Laboratory data

W0.98Mo0.02B2 (P63/mmc) by measurement -> unit cell a = 2.985 Å, c = 13.887 Å
Eu2Zn2As3 (C2/m, 173 K) by measurement -> unit cell 23.24 Å³ per atom